Laboratory data

According to lab measurements, Gd2NiMnO6 (P21/c, ceramic, monoclinic double perovskite P21/n, 2 K) has a saturation moment per atom of 1.9 μB.
According to lab measurements, SmRh2 (Fd-3m, polycrystal, 2 K) has a saturation moment per atom of 0.11 μB.
In the laboratory, BaFeO3 (Pm-3m, film, cubic perovskite) shows a saturation moment per atom of 0.64 μB.
In the laboratory, EuCuBi (P63/mmc, hexagonal ZrBeSi-type, along c, 2 K) shows a saturation moment per atom of 2.4 μB.
In the laboratory, Fe0.1Ni0.9 (Fm-3m) shows a saturation moment per atom of 0.81 μB.
In the laboratory, Cr2.2Co0.8Al (I-4m2, inverse tetragonal Heusler (XA-derived), 100 K) shows a saturation moment per atom of 0.013 μB.
In the laboratory, SmN (Fm-3m, film, rock salt (NaCl)) shows a saturation moment per atom of 0.015 μB.
In the laboratory, Au4Mn (I4/m, tetragonal Ni4Mo-type, 4 K) shows a saturation moment per atom of 0.82 μB.
In the laboratory, LaCoAsO (P4/nmm, polycrystal) shows a saturation moment per atom of 0.087 μB.
According to lab measurements, NaGdS2 (R-3m, powder, 0.5 K) has a saturation moment per atom of 1.8 μB.
According to lab measurements, Mn0.7Co0.3NiSi (Pnma, 5 K) has a saturation moment per atom of 0.66 μB.
In the laboratory, NdAlGe (I41md, LaPtSi-type tetragonal, 2 K) shows a saturation moment per atom of 0.97 μB.
In the laboratory, Cr2CdS4 (Fd-3m) shows a saturation moment per atom of 0.86 μB.
According to lab measurements, MnGeCoRu (Fm-3m, 5 K) has a saturation moment per atom of 1 μB.
According to lab measurements, NiCo2O4 (Fd-3m, 30 nm, 2 K) has a saturation moment per atom of 0.26 μB.
In the laboratory, PrCuSb2 (P4/nmm, layered tetragonal, along c, 3 K) shows a saturation moment per atom of 0.35 μB.